When SrCdGeSe4 (Ama2) is measured, the melting point is 1158 K. Researchers measured BeAl2O4 (Pnma) and found that its melting point is 2146 K. Researchers measured KNH2 (Fm-3m) and found that its melting point is 611 K. Researchers measured C5H12 (Pbcn) and found that its melting point is 143.5 K. When ISe2Tl5 (I4/mcm, by differential thermal analysis) is measured, the melting point is 720 K. Researchers measured GdVO4 (I41/amd) and found that its melting point is 2073 K. When AuZn (Pm-3m) is measured, the melting point is 1031 K. Researchers measured Cs1.06Rb0.94 (Im-3m) and found that its melting point is 282.9 K. Researchers measured Ag2Se (Im-3m) and found that its melting point is 1170 K. Researchers measured Zn(GaO2)2 (Fd-3m) and found that its melting point is 2173 K. When Nd2O3 (Im-3m) is measured, the melting point is 2593 K. When NbO2 (P42/mnm) is measured, the melting point is 2188 K. Researchers measured C12H26 (P-1) and found that its melting point is 264.9 K. When Cr2O3 (R-3c) is measured, the melting point is 2708 K. Researchers measured Ni (Fm-3m) and found that its melting point is 1726 K. Researchers measured LaS (Fm-3m) and found that its melting point is 2453 K. When LiGaS2 (Pna21) is measured, the melting point is 1304 K. Researchers measured Zr5Sn3 (P63/mcm) and found that its melting point is 2258 K. Researchers measured Li8ZrO6 (R-3) and found that its melting point is 1539 K. Researchers measured CsI (Pm-3m) and found that its melting point is 913 K. Researchers measured TiCu (P4/nmm) and found that its melting point is 1258 K. Researchers measured CaMgSi2O6 (C2/c) and found that its melting point is 1664 K. Researchers measured GaBr3 (P21/c) and found that its melting point is 396 K. When Y3Al5O12 (Ia-3d) is measured, the melting point is 2203 K.